Tl has a bandgap of 0 eV. It is a metal. Tl2Au4S3 is known to have a bandgap of 1.63 eV. Tl3NbS4 has a 2.58 eV bandgap. The accepted value for the bandgap of TlGaS2 is 2.45 eV. Another example is TlBiP2S6, with a bandgap of about 1.81 eV. For Tl2Hg3S4, the bandgap is 2.05 eV. Consider Tl2SnTe5, which has a bandgap of around 0.25 eV. TlSn2I5 has a bandgap of around 2.14 eV. TlS2 possesses a bandgap of about 1.4 eV. For Tl2SiS3, the bandgap is 2.6 eV.